For EuErCuS₃, the band gap is around 1.93 eV.

CuN₃ possesses a band gap of 4.17 eV.